| formula | band gap [eV], measured |
|---|---|
| Ge0.36Sn0.64S (Pnma, nanostructure, diffuse reflectance) | 1.3 |
| Zn0.9Cr0.1O (P63mc, doped, wurtzite, UV-Vis diffuse reflectance) | 3.1 |
| NaBi(WO4)2 (I41/a, optical absorption) | 3.5 |
| Ti0.77Ge0.23O2 (P42/mnm, diffuse reflectance) | 3.0 |
| SiC (P63mc, optical) | 3.3 |
| CuGaS2 (I-42d, chalcopyrite) | 2.4 |
| MnGa2Se4 (I-4, optical absorption edge, 298 K) | 2.5 |
| Bi0.87Sb0.13 (R-3m, Arrhenius analysis of transport data) | 0.021 |
| GaAs0.722Sb0.278 (F-43m, film, 3.7 nm, room-temperature photoluminescence, 300 K) | 1.1 |
| Sr3BiN (Pm-3m, powder, diffuse reflectance) | 0.9 |
| TlDyP2Se6 (P21, powder, diffuse reflectance) | 2.0 |
| Li2SrGeS4 (I-42m, powder, optical absorption edge) | 3.8 |
| Ga2O3 (C2/m, powder, beta, monoclinic, diffuse reflectance, 300 K) | 4.6 |
| CuInSe2 (I-42d, nanostructure, optical absorption) | 1.1 |
| AgInSe2 (I-42d, optical transmission edge) | 1.2 |
| GaN (P63mc, nanostructure, photoluminescence, 295 K) | 3.4 |
| Ba2ScSbO6 (Fm-3m, powder, diffuse reflectance) | 4.2 |
| LaCuOS (P4/nmm, powder, tetragonal layered LaCuOS-type, optical absorption edge) | 3.1 |
| B0.03Ga0.97As (F-43m, photoreflectance, 295 K) | 1.4 |
| AgSbS2 (Fm-3m, optical) | 1.9 |
| Sr3Ti2O5F4 (I4/mmm, powder, diffuse reflectance, 295 K) | 3.5 |
| LaS0.254Se0.746F (P4/nmm, diffuse reflectance) | 2.3 |
| Cu2BaGeSe4 (P31, film, trigonal, optical absorption derived from EQE, 300 K) | 2.0 |
| Sc0.26Ga0.74N (P63mc, wurtzite, optical transmittance, 300 K) | 3.9 |